Another example is NbCl5, with a band gap of about 2.7 eV. Nb2InC is metallic, so its band gap is 0 eV. Nb3Te4 has a band gap of 0 eV. It is a metal. RbPb2Nb3O10 has a band gap of 2.6 eV. The band gap of Ca2Nb2O7 is 4.3 eV. Rb7NbAs4 is characterized by a band gap of approximately 1.8 eV. Hg3NbF6 is a metal ($E_g$ = 0 eV). For Nb3B2, the band gap is zero. The valence and conduction bands of CaNbO2N are separated by 2.0 eV. $E_g$(GaNb4Se8) = 0.12 eV.